Sm2Mn3Sb4S12 is known to have a bandgap of about 1.5 eV. Mn2Ga2S5 has a bandgap of approximately 1.58 eV. How wide is the bandgap in La2MnNiO6? It's approximately 1.4 eV. The bandgap in MnSe amounts to 2.5 eV. Zn0.9Mn0.1Ga2Se4 is a semiconductor. Its bandgap is 2.34 eV. Mn2P is metallic, so its bandgap is 0 eV. For Na2MgPb, the bandgap is zero. InMg3 is a metal, with no bandgap. The conduction band of MgZn3Te4 lies about 2.4 eV above its valence band. MgAl is a metal, with no bandgap.